Nickel orthovanadate exhibits a band gap of 2.29 eV.

SrNiSn3 is a metal, with no band gap.

U3Ni3Sb4 is a narrow-gap material. Its band gap is about 0.27 eV.

LaNiSi has a band gap of 0 eV. It is a metal.

The conduction band of nickel(II) bromide (NiBr2) lies around 3.5 eV above its valence band.

The band gap of nickel(II) niobate (NiNb2O6) is 2.2 eV.

Take the band gap of nickel(II) chloride (NiCl2) to be approximately 4.7 eV.

Ni2MnGa is a metal (E_g = 0 eV).

FeNi2Se4 has no band gap: it is a metal.

Cesium nickel trichloride possesses a band gap of around 3.51 eV.